{"formula": "Si (Fd-3m): Approximate solid-solubility limit of In in crystalline Si, in atomic percent (a concentration, not an energy; temperature not stated); In beyond it is electrically inactive and precipitates", "source": "experimental", "value [at. %]": 0.0036}